| Crystal | Energy gap (eV) |
|---|---|
| manganese monogermanide (MnGe) | 0 |
| Mo5Ge3 | 0 |
| CoGeY | 0 |
| KYGeS4 | 3.15 |
| Sr1.31Pb0.69GeSe4 | 1.65 |
| silver metagermanate (Ag2GeO3) | 1.8 |